How wide is the band gap in V₂PO₅? It's about 0.48 eV.

What is the band gap of NaSnP? It is around 0.95 eV.

How wide is the band gap in Cs₂FeP₂Se₆? It's 2.02 eV.

For CeOs₄P₁₂, the band gap is about 0.3 eV.

PdP₂ has a 0.65 eV band gap.

For EuFe₂P₂, the band gap is zero.

MnPS₃ is known to have a band gap of around 3.0 eV.

For Cu₆PS₅Br, the band gap is approximately 2.2 eV.

How wide is the band gap in KSbP₂S₆? It's approximately 2.9 eV.

SrZn₂P₂ is a semiconductor. Its band gap is approximately 1.7 eV.